The band gap is 2.4 eV in KCuLa₂S₆, against 1.9 eV in BaMnSnS₄.

PdS₂ is characterized by a band gap of 0.7 eV.

E_g(CeSF) = 2.08 eV.

Pb₂GeS₄ has a band gap of about 2.29 eV.

ZrSiS is metallic, so its band gap is 0 eV.

CuBiS₂ is a semiconductor whose band gap is 1.65 eV.

Sr2F2Bi0.667S2 and Cs₂Ga₂S₅ have band gaps of 1.85 and 2.91 eV, respectively.

C₁₄H₈S₂ has a 3.25 eV band gap.